How wide is the bandgap in LaBS3? It's around 3.18 eV. What is the bandgap of B (β-rhombohedral)? It is 1.56 eV. Cr2B is metallic, so its bandgap is 0 eV. Going from SrB6 to YAl3(BO3)4, the bandgap rises from 1.0 eV to 7.5 eV. YCrB4 is characterized by a bandgap of approximately 0.2 eV.